{"formula": "PdTe0.4Bi0.6 (P63/mmc)", "source": "lab-measured", "unit cell": "a = 4.2 Å, c = 5.68 Å"}
{"formula": "NH6ZnC3PO5 (P21/c, 293 K)", "source": "lab-measured", "unit cell": "9.9 Å³ per atom"}
{"formula": "TlTbTe2 (R-3m)", "source": "lab-measured", "unit cell": "a = 4.42 Å, c = 24.27 Å"}
{"formula": "Ga2Se3 (Cc, powder)", "source": "lab-measured", "unit cell": "a = 6.66 Å, b = 11.65 Å, c = 6.65 Å"}
{"formula": "TiO2 (P42/mnm, powder)", "source": "lab-measured", "unit cell": "a = 4.59 Å, c = 2.96 Å"}
{"formula": "DyZn5 (P6/mmm)", "source": "lab-measured", "unit cell": "a = 5.41 Å, c = 4.2 Å, 17.7 Å³ per atom"}
{"formula": "Mo2SbS2 (P21/m, powder)", "source": "lab-measured", "unit cell": "a = 6.51 Å, b = 3.18 Å, c = 9.35 Å"}
{"formula": "Li0.928Mg0.036NbO3 (R3c, doped, ferroelectric R3c)", "source": "lab-measured", "unit cell": "a = 5.15 Å, c = 13.86 Å"}
{"formula": "Pr4Ni3O10 (P21/c, 298 K)", "source": "lab-measured", "unit cell": "a = 14.03 Å"}
{"formula": "C9H5ClNO (P-1)", "source": "lab-measured", "unit cell": "10.6 Å³ per atom"}
{"formula": "GdCrO3 (Pnma, powder)", "source": "lab-measured", "unit cell": "a = 5.53 Å, b = 7.61 Å, c = 5.31 Å"}
{"formula": "Al2P3H3O9 (P63/m, 293 K)", "source": "lab-measured", "unit cell": "a = 7.86 Å, c = 7.09 Å, 11.1 Å³ per atom"}